Rb2CuCl2Br2
Forbidden gap: 1.88 eV

Cu3AsSe4 (I-42m)
Forbidden gap: 0.88 eV

Cu0.2Ag0.8InTe2
Forbidden gap: 0.93 eV

Cu0.11Li0.89GaO2
Forbidden gap: 3.0 eV

PrCu2Si2
Forbidden gap: 0 eV

CuIn3Se5
Forbidden gap: 1.21 eV

Sr2InO3CuSe
Forbidden gap: 1.88 eV

RbCuZrSe3
Forbidden gap: 0.95 eV

Cu0.8Ni0.2
Forbidden gap: 0 eV

ZnCu1.6Ag0.4SnSe4
Forbidden gap: 0.95 eV